The accepted value for the bandgap of Sr₂ZnTeO₆ is about 4.14 eV. For neodymium ditelluride (NdTe₂), E_g = 0.48 eV. Consider tetraindium tritelluride, which has a bandgap of 0.48 eV. Indium(II) telluride (InTe)'s bandgap is 0.22 eV. Si₂Sb₂Te₅ is characterized by a bandgap of around 0.62 eV. For AgTe₄Au, the bandgap is zero. Another example is Se0.5Te0.5, with a bandgap of approximately 0.75 eV. Ag₃AuTe₂ is a semiconductor whose bandgap is about 0.58 eV. Tl₂TeI₆ is known to have a bandgap of about 1.47 eV. Tellurium trioxide is known to have a bandgap of about 3.25 eV.